Bandgap
- Os2Lu: 0 eV
- lutetium (Lu): 0 eV
- LuRu2: 0 eV
- lutetium manganite (LuMnO3): 1.1 eV